| Crystal | Gap (eV) |
|---|---|
| Gd4GaSbS9 | 2.41 |
| SbO2 | 3.26 |